| Compound | E_g (eV) |
|---|---|
| BaHf0.176Zr0.824S3 | 1.88 |
| thorium monosulphide (ThS) | 0 |
| Tl2Au4S3 | 1.63 |
| CdGa2S2Se2 | 2.67 |